Reported measurements

Measurements on ZnS (P63mc) yield a bulk modulus of 80 GPa.

By experiment, one obtains for Bi2Se3 (R-3m, powder, rhombohedral tetradymite, 300 K) a bulk modulus of 53 GPa.

By experiment, one obtains for YAlO3 (Pnma) a bulk modulus of 192 GPa.

Measurements on Co3O4 (Fd-3m) yield a bulk modulus of 190 GPa.